Reported measurements

As measured, CuVP2S6 (C2, 293 K) is found to have a unit cell of a = 5.95 Å, b = 10.313 Å, c = 6.699 Å.
As measured, Na2MgSiO4 (Pc) is found to have a unit cell of 12.65 Å³ per atom.
As measured, KAlF4 (P21/m) is found to have a unit cell of 13.58 Å³ per atom.
As measured, MoS1.4Se0.6 (P63/mmc) is found to have a unit cell of c = 12.546 Å.